URhIn₅ is a metal ($E_g$ = 0 eV).

UIr₂Si₂ is a metal, with no band gap.

Uranium dibismuthide is a metallic conductor, and has no band gap.

UCoAl is a metal ($E_g$ = 0 eV).